| Material | Band gap (eV) |
|---|---|
| Ag2SnSe3 | 0.81 |
| Cs2CdSn3Se8 | 2.16 |
| RbH3(SeO3)2 | 4.84 |
| PbTe0.55Se0.35S0.1 | 0.32 |